Experimental results

| formula | volume change on melting [%], measured |
|---|---|
| NaCl (Fm-3m) | 26 |